It takes around 1.6 eV to lift an electron across the band gap of Tl2Mn2O7.

How wide is the band gap in GdMnO3? It's approximately 1.2 eV.

Another example is LiAg3(RuO3)2, with a band gap of 0.1 eV.

Sr2Co(BO3)2 is characterized by a band gap of 3.5 eV.